Ga0.85In0.15Se
Bandgap: 1.89 eV

Ba3Sc0.5In1.5O5Cu2S2
Bandgap: 2.09 eV